The band gap is 2.7 eV for Cd0.56Mg0.44Se and 1.5 eV for BiSeBr.